Laboratory data

Zn4Si2H4O10 (Imm2, orthorhombic hemimorphite) | lab-measured | elastic constant C23 50 GPa
Ga2O3 (C2/m) | lab-measured | elastic constant C23 77 GPa